The band gap is 1.2 eV for CuBi(PSe3)2, 0.64 eV for Ba2Cr4GeSe10, 1.8 eV for Cu2BaSnSeS3, 3.45 eV for YSeBO2, 1.8 eV for Se (hexagonal), 3.9 eV for CuSeO3, 0 eV for Nb2Se3, 2.1 eV for Hg3AsSe4Br, 0.97 eV for Ag8SiSe6 and 1.71 eV for K2ZnSn2Se6.